Laboratory data

Measurements on Cu2CdGeS2.4Se1.6 (Pmn21) yield a unit cell of a = 7.84 Å, b = 6.68 Å, c = 6.41 Å. By experiment, one obtains for Zn0.935P0.065O (P63mc, doped, wurtzite) a unit cell of a = 3.25 Å, c = 5.21 Å. By experiment, one obtains for Mn3Cd2O8 (C2/m) a unit cell of 11.2 Å³ per atom. Measurements on NaH2N (Fddd) yield a unit cell of a = 8.95 Å, b = 10.46 Å, c = 8.06 Å. By experiment, one obtains for PuH2 (Fm-3m) a unit cell of a = 5.36 Å. By experiment, one obtains for GdCu5 (P6/mmm) a unit cell of a = 5.02 Å, c = 4.13 Å. Measurements on SnO2 (P42/mnm, film) yield a unit cell of a = 4.75 Å, c = 3.19 Å. By experiment, one obtains for RbMoOPO4Cl (P4/nmm, tetragonal, 293 K) a unit cell of a = 6.46 Å, c = 7.46 Å. By experiment, one obtains for Pb2Fe1.1Mo0.9O6 (Fm-3m, 295 K) a unit cell of a = 7.96 Å. Measurements on CeCo2Si2 (I4/mmm) yield a unit cell of a = 3.96 Å, c = 9.78 Å, 15.3 Å³ per atom. By experiment, one obtains for C6H10Cl4N4Pt (P-1, powder, 293 K) a unit cell of a = 7.02 Å. Measurements on SnWO4 (P213) yield a unit cell of a = 7.3 Å.